RbCuZrS3
Forbidden gap: 1.44 eV

zirconium orthosilicate (ZrSiO4)
Forbidden gap: 6.5 eV

BaHf0.057Zr0.943S3
Forbidden gap: 1.87 eV

Ga3Zr5
Forbidden gap: 0 eV